Band gap
- DyVO4: 3.72 eV
- NaV2O5: 0.9 eV
- Ti0.993V0.007O2: 3.18 eV
- V2PO5: 0.48 eV
- Ti0.9532V0.0468O2: 3.12 eV
- Ga5V2: 0 eV